Band gap
- AgAlTe₂: 2.27 eV
- AlSnBO₄: 3.73 eV
- Al₂Pt: 0 eV
- MnAl₃: 0 eV